Band gap
- CdIn2Se4 (α): 1.51 eV
- Na2In2GeS6: 3.17 eV